Consider SrNdCuS3, which has a gap of 1.94 eV. It takes 3.46 eV to lift an electron across the gap of CaBi2Nb2O9.